NbS₂Cl₂
Band-gap energy: 1.89 eV

Nb₅Ge₃
Band-gap energy: 0 eV

Nb₂AlC
Band-gap energy: 0 eV

Hg₃NbF₆
Band-gap energy: 0 eV

GaNb₄S₈
Band-gap energy: 0.13 eV

CaBi₂Nb₂O₉
Band-gap energy: 3.46 eV